Band gap
- EuZrS3: 1.09 eV
- EuAgSeF: 2.11 eV
- HgEuGeSe4: 1.97 eV
- LaSeF (P4/nmm): 2.2 eV